The band gap of HfOsP is 0 eV, as it is metallic.

Hf₃Fe(CuS₄)₂'s band gap is around 0.22 eV.